Cu2SrSiS4
Gap: 3.04 eV

KCuLa2S6
Gap: 2.4 eV

SrScCuS3
Gap: 2.24 eV

RuS1.96
Gap: 1.38 eV

Cu0.665Ga0.635Ge0.36S2
Gap: 2.28 eV

CuInS0.8Se1.2
Gap: 1.09 eV